LaMnPO is a semiconductor with a bandgap of 1.0 eV. The bandgap in MnPSe3 amounts to about 2.27 eV. Cs2MnP2Se6 is characterized by a bandgap of 2.19 eV. Cd0.95Mn0.05Te is a semiconductor whose bandgap is approximately 1.66 eV. The bandgap of IrMn3 is 0 eV, as it is metallic. How wide is the bandgap in Sr2MnGe2OS6? It's 3.2 eV. For MgF2, the bandgap is about 12.2 eV. MgZn2 has a bandgap of 0 eV. It is a metal. With a bandgap of about 3.9 eV, SrMg3SiN4 is a wide-gap material. How wide is the bandgap in Mg3(VO4)2? It's about 3.85 eV.